Values from experiment

| composition | value [eV], measured |
|---|---|
| Sr3V2O8 (R-3m, polycrystal): Activation energy of bulk oxide-ion conduction with Mo on 5% of the V sites (Sr3V1.9Mo0.1O8.05), 300 to 700 degC in O2; unchanged within error from 0.878 eV in the undoped crystal's high-temperature regime | 0.882 |